Table 3. Band-gap energy of some solids
Material	E_g (eV)
Rb2Sn4S9	2.56
U3Au3Sn4	0
Cs2SnI3.18Br2.82	1.52
Cu3NaSn2O6	2.2
Cs2ZnSn3Se8	2.12
Sr2SnS3F2	3.06
BaCu2Ge0.3Sn0.7Se4	1.57
SnSe	0.9
HfNiSn	0.49
CoSn3	0